{"formula": "CuAgS (Cmcm, load 0.245 N)", "source": "measured", "Vickers hardness [GPa]": 0.686}
{"formula": "Tl8.2Pb1.6Gd0.2Te6 (I4/m, load 0.2 N)", "source": "measured", "Vickers hardness [GPa]": 1.17}
{"formula": "ZrAl3 (I4/mmm)", "source": "measured", "Vickers hardness [GPa]": 4.35}
{"formula": "ScRh3B0.5C0.5 (Pm-3m)", "source": "measured", "Vickers hardness [GPa]": 7.4}
{"formula": "LuB12 (Fm-3m, load 0.49 N)", "source": "measured", "Vickers hardness [GPa]": 35.3}
{"formula": "Ta4WC5 (Fm-3m, 98.3% dense)", "source": "measured", "Vickers hardness [GPa]": 15.3}
{"formula": "Ta (Im-3m, polycrystal)", "source": "measured", "Vickers hardness [GPa]": 0.873}
{"formula": "FeCoNiPd (Fm-3m, load 4.903 N)", "source": "measured", "Vickers hardness [GPa]": 1.84}